Values from experiment

formula & method & value [GPa] \\
\hline
NiPSe3 (C2/m, powder, monoclinic LP to monoclinic HP-I, 300 K): isomorphic layer-sliding transition LP to HP-I & experiment & 4 \\
TbVO4 (I41/amd, powder, zircon, 300 K): zircon to scheelite, onset on compression & experiment & 6.4 \\
AgReO4 (I41/a, powder): Shrinkage of the unit-cell volume of scheelite AgReO4 under quasi-hydrostatic pressure at room temperature, given as the zero-pressure bulk modulus K0 = -V dP/dV (second-order Birch-Murnaghan fit, K' fixed at 4, V0 = 341.1 A^3); the c axis shortens faster than a & experiment & 56.2 \\
LaMnPO (P4/nmm): Pressure at which the band gap would reach zero, by linear extrapolation of the measured absorption edge, which falls about linearly from 1.0 eV at ambient pressure (edge followed up to 18.8 GPa; the crystal itself, by then orthorhombic, turns opaque between 21.7 and 24.7 GPa) & experiment & 28 \\
Sb (R-3m, powder, rhombohedral A7 to Sb-II): Sb-I to Sb-II, onset on increasing pressure & experiment & 8.2 \\
RbC8 (Fddd): Hydrostatic pressure up to which RbC8 was seen to stay stage 1, with no staging transition (a lower bound on any such transition, not a transition pressure) & experiment & 1 \\
HgTe (F-43m): Pressure at which HgTe (zinc blende at ambient pressure) becomes rocksalt on compression; it is reached through an intermediate cinnabar phase that forms at 1.4 GPa & experiment & 8 \\
TlInTe2 (I4/mcm, powder): Zero-pressure bulk modulus B0 = -V dP/dV from a third-order Birch-Murnaghan fit of cell volume against hydrostatic pressure, 1.1 to 33.5 GPa, room temperature (fitted with B0' = 7.30; uncertainty 1.2 GPa) & experiment & 19.4 \\